Tl₂In₂SeS₃ is a semiconductor. Its bandgap is about 2.19 eV. The accepted value for the bandgap of dithallium pentasulfide (Tl₂S₅) is approximately 1.5 eV.